Ca₃WO₆ exhibits a band gap of 3.6 eV.

Ca₃B₆Rh₈ is a metal, with no band gap.

SrCaTa₂(NO₂)₂ is known to have a band gap of 2.35 eV.

The band gap of ZnCaOS is 3.7 eV.

The accepted value for the band gap of Ca₂GeGa₂S₆O is about 3.15 eV.

It takes 1.83 eV to lift an electron across the band gap of CaFeSeO (Pnma).